Reported measurements

Tl2TeCl6 (Fm-3m) by measurement -> unit cell a = 10.107 Å, 28.68 Å³ per atom
ZnC6O9N9H14 (P-1, 291 K) by measurement -> unit cell 9.74 Å³ per atom
ThFe5 (P6/mmm) by measurement -> unit cell a = 5.121 Å, c = 4.052 Å, 15.34 Å³ per atom
K2SeO4 (Pna21) by measurement -> unit cell a = 22.716 Å, b = 10.339 Å, c = 5.967 Å, 16.68 Å³ per atom
ZnCr2O4 (Fd-3m, nanostructure, 295 K) by measurement -> unit cell a = 8.339 Å
Sc3CoC4 (Immm) by measurement -> unit cell a = 3.393 Å, b = 4.369 Å, c = 11.985 Å
BaMnSnS4 (Fdd2) by measurement -> unit cell a = 21.449 Å, b = 21.731 Å, c = 12.951 Å, 26.95 Å³ per atom
KFeS2 (C2/c) by measurement -> unit cell 24.80 Å³ per atom
Y4O4Se2.83 (Cmcm, 295 K) by measurement -> unit cell b = 12.421 Å
Gd2InSbO7 (Fd-3m, powder, cubic pyrochlore, 295 K) by measurement -> unit cell a = 10.45 Å
LiH6NO6 (Cmcm) by measurement -> unit cell a = 6.802 Å, b = 12.713 Å, c = 5.999 Å, 9.26 Å³ per atom
Fe2CoO4 (Fd-3m) by measurement -> unit cell a = 8.38 Å
As2O3 (Fd-3m, powder, cubic arsenolite) by measurement -> unit cell a = 11.06 Å
TmInAu2 (Fm-3m) by measurement -> unit cell a = 6.856 Å
Ge0.2Sn0.8Sb4Te7 (P-3m1) by measurement -> unit cell a = 4.291 Å, c = 23.93 Å
BaCuSi4O10 (P4/ncc) by measurement -> unit cell a = 7.442 Å, c = 16.133 Å, 13.96 Å³ per atom
K3ErSi2O7 (P63/mcm) by measurement -> unit cell a = 9.821 Å, c = 14.299 Å, 15.31 Å³ per atom
IrAs2 (P21/c, powder) by measurement -> unit cell a = 6.055 Å, b = 6.072 Å, c = 6.159 Å
ZnTe (F-43m, film) by measurement -> unit cell a = 6.118 Å
MnO2 (P42/mnm) by measurement -> unit cell a = 4.397 Å, c = 2.869 Å, 9.24 Å³ per atom
U2Pt2In (P42/mnm, tetragonal Zr3Al2-type) by measurement -> unit cell a = 7.695 Å, c = 7.368 Å
Mg2SiO4 (Pnma, powder, 298 K) by measurement -> unit cell b = 5.982 Å
YGa1.52Al0.48 (P6/mmm) by measurement -> unit cell a = 4.234 Å, c = 4.075 Å
Na5Bi(WO4)4 (I41/a, 300 K) by measurement -> unit cell a = 11.543 Å, c = 11.414 Å